Band gap
- DyNbO4: 4.93 eV
- Dy2O3: 5.0 eV
- CsDyZnS3: 3.84 eV
- Dy(FeGe)2: 0 eV